NbB2 has an energy gap of 0 eV. It is a metal. Nb3Bi is a metallic conductor, and has no energy gap. For Nb3Be, the energy gap is zero. For Nb3Cl8, the energy gap is 1.12 eV.